The band gap is 0.65 eV for KSnAs, 5.1 eV for SnB2O3F2, 0.24 eV for Pb0.97Sn0.03Se, 2.3 eV for MgSnN2, 0.61 eV for Ge0.946Sn0.054, 1.66 eV for Tl0.9In0.9Sn0.1Se2, 2.3 eV for CaSnN2, 1.72 eV for Cu2BaSnSe4, 2.92 eV for CsInSnS4 and 0.26 eV for CdSnAs2.